Measured properties

- TaAl3 (I4/mmm, polycrystal): Amount of Fe that dissolves in the TaAl3 phase (atomic % of all atoms) when Fe is in excess: arc-melted Al-25Ta-8Fe (at.%), with the rest of the Fe in Al3Fe and a ternary phase. An as-cast solubility, not an equilibrated limit: value (lab-measured) 0.5 at.% Fe
- Mn5Al8 (R3m): Solubility limit of Fe in the low-temperature rhombohedral gamma2 phase of Mn5Al8: the greatest Fe content it dissolves, in percent of all atoms, over phase equilibria studied between 650 and 1070 degC: value (lab-measured) 31 at.% Fe